The forbidden gap is 3.51 eV for Sr3Ti2O5F4, 0 eV for SrIr2, 0 eV for SrCu2Sb2, 3.61 eV for Sr18Ge9O5S31, 3.1 eV for Li2SrSnS4 and 2.66 eV for Sr4V2(Se2O7)3.